Energy gap
- Y2Ti2O5S2: 1.9 eV
- LaVO4: 3.5 eV
- Sr2CaWO6: 3.6 eV
- LaMnO3: 1.1 eV